Values from experiment

Experiments find that Y10Ir1.09Cd2.91 (P63/mmc) has a unit cell of a = 9.642 Å. Experiments find that SnPd2 (Pnma) has a unit cell of b = 4.324 Å. Experiments find that Ho2Pd2Pb (P4/mbm) has a unit cell of a = 7.738 Å, c = 3.635 Å, 21.76 Å³ per atom. Experiments find that UPb3O6 (Pnma) has a unit cell of a = 13.71 Å, b = 8.21 Å, c = 12.36 Å, 17.39 Å³ per atom.